Another example is BaGa2SiS6, with a gap of 3.75 eV. The gap in BaHgSnSe4 amounts to approximately 1.98 eV. For Ba3SiSe5, $E_g$ = 2.58 eV. The valence and conduction bands of Ag2BaGeS4 are separated by 2.12 eV. Ba3Zn6(TeO6)(Si2O7)2 is a wide-gap material whose gap is about 4.4 eV. Ba0.928Ca0.072Si2 exhibits a gap of approximately 1.17 eV. What is the gap of Ba1.8H2.6I? It is 3.1 eV. It takes 1.3 eV to lift an electron across the gap of BaSi2. BaNi2P2 is a metal ($E_g$ = 0 eV). The gap of BaFe1.79Se3 is approximately 0.3 eV.